tetrapotassium hexaniobate (K4Nb6O17)
Band gap: 3.3 eV

Y4S3(Si2O7)
Band gap: 3.6 eV

divanadium trioxide (V2O3)
Band gap: 0.6 eV

cerium orthoniobate (CeNbO4)
Band gap: 3.25 eV

Fe2Mo3O8
Band gap: 1.0 eV

Ba3GeO
Band gap: 0.58 eV

CeOs4P12
Band gap: 0.3 eV

La2IOs2
Band gap: 0 eV

osmium monosilicide
Band gap: 0.34 eV

AlOs
Band gap: 0 eV